How wide is the bandgap in U3Bi4Ni3? It's about 0.1 eV. For UCo2, the bandgap is zero. UPb3 has a bandgap of 0 eV. It is a metal. CoU6 is metallic, so its bandgap is 0 eV.